Experimental results

Measurements on Mn4Si7 (P-4c2, film, optical absorption) yield a band gap of 0.4 eV. By experiment, one obtains for HfSe2 (P-3m1, 1T octahedral layered) a band gap of 1.1 eV. By experiment, one obtains for Li2SrSnS4 (I-42m, powder, optical absorption edge) a band gap of 3.1 eV. Measurements on CuSbS2 (Pnma, powder, diffuse reflectance) yield a band gap of 1.4 eV.